| Crystal | E_g (eV) |
|---|---|
| PrLuSe3 | 1.56 |
| Pr4Se3O4 | 1.87 |
| Pr2Ru2O7 | 0.25 |
| PrSi | 0 |